| compound | saturation moment per atom [μB], experimental |
|---|---|
| YTiO3 (Pnma, orthorhombic GdFeO3-type perovskite, 5 K) | 0.168 |
| PrCo1.8As2 (I4/mmm, 1.8 K) | 0.625 |
| GdCo4B (P6/mmm, polycrystal) | 0.5417 |
| CoFeVGe (Im-3m, 100 K) | 0.4481 |
| EuAuAs (P63/mmc, along c, 2 K) | 2.267 |
| NdCo9Si4 (I4/mcm, 2 K) | 0.251 |
| GdNiAl4Ge2 (R-3m, polycrystal, 3 K) | 0.8413 |
| UCoSn (P-62m) | 0.4033 |